CeTi2O6 is known to have a band gap of 2.7 eV. The band gap of Ce(AgGe)2 is 0 eV, as it is metallic. CsCdCeSe3 possesses a band gap of 2.4 eV. CeAl4Ni is a metallic conductor, and has no band gap. What is the band gap of CeAl3Ni2? It has none, as it is a metal. Ce3Sn has a band gap of 0 eV. It is a metal. CeRh3 is metallic, so its band gap is 0 eV. CeIr5 is metallic, so its band gap is 0 eV. It takes 0.3 eV to lift an electron across the band gap of CeOs4P12. Cerium(III) telluride is a semiconductor with a band gap of 1.2 eV.